The energy gap of GeTa₃ is 0 eV, as it is metallic. For Rb₃Ta₂AsS₁₁, the energy gap is 2.21 eV. SbTaO₄ is characterized by an energy gap of 3.7 eV. What is the energy gap of CaTa₂O₆? It is 4.0 eV. Li₂SrTa₂O₇ is a wide-gap material with an energy gap of about 3.9 eV. The energy gap in LaTaON₂ amounts to about 2.0 eV.